Experimental results

- Ba3Cr2O8 (R-3m): unit cell (experimental) a = 5.757 Å, c = 21.388 Å, 15.74 Å³ per atom
- Sr2Mg(BO3)2 (C2/m, 113 K): unit cell (experimental) a = 9.046 Å, b = 5.158 Å, c = 6.103 Å